Values from experiment

formula, source, Sommerfeld coefficient [mJ/(mol K²)]
"EuIr2Si2 (I4/mmm, at low temperatures, from the heat capacity, on a single crystal)", lab-measured, 33
"YGeAu (P63mc, down to 0.5 K, from the heat capacity, on a single crystal)", lab-measured, 0.659
"UBi2 (P4/nmm, at low temperatures, from the heat capacity, on a single crystal)", lab-measured, 20
"FeB4 (Pnnm, from the specific heat)", lab-measured, 10.2
"CeAgAs2 (Pbcm, in the antiferromagnetic state, at a low temperature, from the heat capacity, on a single crystal)", lab-measured, 50
"PdSn4 (Aea2, from the low-temperature heat capacity, on a single crystal)", lab-measured, 4
"CeNi9Si4 (I4/mcm, at a low temperature, from the specific heat)", lab-measured, 155
InRh2U2 (P4/mbm), lab-measured, 280
"Zr2Ni (I4/mcm, at a low temperature, by calorimetry)", lab-measured, 18
"SrCu2As2 (I4/mmm, give or take 0.2, below 3.5 K, by relaxation calorimetry, on a single crystal)", lab-measured, 2.2
USi3 (Pm-3m), lab-measured, 14
"LuGa3 (Pm-3m, below 8 K, from the heat capacity, on a single crystal)", lab-measured, 8.52
"YGa5Co (P4/mmm, from the heat capacity, on a single crystal)", lab-measured, 6.64
"ZrB12 (Fm-3m, at low temperatures, from the heat capacity, on a single crystal)", lab-measured, 4.42